Sm2O2Se (P-3m1, 100 K) by measurement -> unit cell c = 6.91 Å
NdRh3B (Pm-3m, powder, cubic perovskite) by measurement -> unit cell a = 4.21 Å
Ba4Ti2PtO10 (Cmce) by measurement -> unit cell a = 5.77 Å, b = 13.33 Å, c = 13.09 Å
CrH5C6BrN2O4 (P21/c, 293 K) by measurement -> unit cell 12.4 Å³ per atom
EuB2Ir2 (Fddd) by measurement -> unit cell a = 6.01 Å, b = 9.34 Å, c = 10.67 Å, 15.0 Å³ per atom
Mn3GeN (I4/mcm, 295 K) by measurement -> unit cell a = 5.42 Å, c = 8.13 Å
CoC2S2N2 (C2/m, 2 K) by measurement -> unit cell 16.6 Å³ per atom
Ce2CoSi3 (P6/mmm) by measurement -> unit cell a = 8.1 Å, c = 4.2 Å, 19.9 Å³ per atom
LaTi0.5Ni0.5O3 (Pnma) by measurement -> unit cell a = 5.56 Å
NdAg1.035Mg0.965 (P-62m) by measurement -> unit cell a = 7.76 Å, c = 4.26 Å
C2N2Se3 (Pnma) by measurement -> unit cell a = 10.14 Å, b = 13.45 Å, c = 4.51 Å
AgAsS2 (R-3) by measurement -> unit cell a = 13.98 Å, c = 9.12 Å, 21.4 Å³ per atom